Measured properties

LuNi4Ga (P6/mmm, powder, hexagonal CaCu5 type, 300 K) | measured | unit cell a = 4.884 Å, c = 4.031 Å
(NH4)2PoCl6 (Fm-3m) | measured | unit cell a = 10.33 Å